Band gap
- Cu1.92Zn0.98Ge0.18Si0.85Se4: 1.95 eV
- Nd4(GeS4)3: 2.62 eV
- Pb2GeS4: 2.29 eV
- In(OH)3: 5.15 eV